Cu2ZnSnS0.92Se3.08 ($E_g$ = 1.19 eV) is a semiconductor.

How wide is the band gap in Cu0.635Ga0.62Ge0.375S2? It's about 2.29 eV.

Another example is Rb4CuSb2Cl12, with a band gap of 0.9 eV.

Ca2CuO2Cl2 has a 2.04 eV band gap.

The band gap of BaGdCuSe3 is about 1.96 eV.

Cu2Tl2SnS4 possesses a band gap of 1.4 eV.